Another example is OsSbS, with a band gap of 1.2 eV. GeS0.39Se0.61 is a semiconductor whose band gap is 1.33 eV. NiS and Mg(ScS₂)₂ have band gaps of 0.15 and 3.0 eV, respectively. Another example is RbCuZrS₃, with a band gap of around 1.44 eV. NiS₂ exhibits a band gap of 0.27 eV. Ag₂BaSiS₄ has a 2.2 eV band gap. Pb₂As₂S₅ possesses a band gap of approximately 1.64 eV. Sn₄Se₃S is a semiconductor whose band gap is 0.94 eV. Hf₂Se₃S is a semiconductor with a band gap of 1.35 eV.